Reported measurements

compound & method & unit cell \\
\hline
Cu3SbSe4 (I-42m) & experiment & a = 5.661 Å, c = 11.28 Å, 22.59 Å³ per atom \\
K2CoP2H6O8 (C2/m, 295 K) & experiment & 11.56 Å³ per atom \\
SrAs3 (C2/m) & experiment & c = 5.88 Å \\
CoPS3 (C2/m) & experiment & c = 6.658 Å \\
AgBiS1.5Se0.5 (Fm-3m, 298 K) & experiment & a = 5.701 Å \\
Cu3As0.4Sb0.6S4 (I-42m) & experiment & a = 5.345 Å \\
Sb4Br2O5 (P21/c, 293 K) & experiment & 20.61 Å³ per atom \\
EuAl0.72Ga3.28 (I4/mmm, 90 K) & experiment & a = 4.381 Å, c = 10.757 Å \\
Bi3SbO7 (P-1) & experiment & 14.88 Å³ per atom \\
AgInP2Se6 (P-31c, powder) & experiment & a = 6.483 Å, c = 13.33 Å \\
Y4Al2O9 (P21/c, powder) & experiment & a = 7.386 Å, b = 10.469 Å, c = 11.103 Å \\
YbCdCu4 (F-43m) & experiment & a = 7.131 Å, 15.11 Å³ per atom \\
ZnCdC4(SN)4 (I-4) & experiment & a = 11.135 Å, c = 4.376 Å \\
HgS (P3221) & experiment & a = 4.145 Å, c = 9.496 Å \\
Zn2SiO4 (I-42d) & experiment & a = 7.007 Å, c = 6.464 Å \\
C6H17BNCl (P21, 150 K) & experiment & 8.33 Å³ per atom \\